Experimental results

K0.95Na0.95Li0.1Nb2O6 (Pm, 300 K) | lab-measured | static permittivity 500
Ca3TaGa3(SiO7)2 (P321, in the basal plane, 295 K) | lab-measured | static permittivity 16.29
Mg1.80Fe0.22SiO4 (Pnma, along a) | lab-measured | static permittivity 7.61
Ca4PrB3O10 (Cm, along a) | lab-measured | static permittivity 9.8